With a band gap of 1.6 eV, VMoO₅ is a semiconductor. Going from Pb₂Se₂O₇ to CsTaWO₆, the band gap rises from 3.49 eV to 3.5 eV. With a band gap of 1.68 eV, AgCrO₂ is a semiconductor. Another example is SrGeO₃ (Pm-3m), with a band gap of about 2.7 eV. The band gap in NaBiMoWO₈ amounts to 3.24 eV.